What is the bandgap of Pd2Sn? It has none, as it is a metal.

For InPd, the bandgap is zero.

Potassium tetrachloropalladate (K2PdCl4) has a bandgap of 1.83 eV.

Y2PdGe3 is metallic, so its bandgap is 0 eV.

Palladium diantimonide (PdSb2) is metallic, so its bandgap is 0 eV.

K2PdC2 is a semiconductor with a bandgap of 2.55 eV.